Consider LiMgVO4, which has a bandgap of about 3.43 eV. The bandgap is 4.06 eV in Li2ZrTeO6, against 2.96 eV in Li2Co(WO4)2. LiF is known to have a bandgap of approximately 13.7 eV.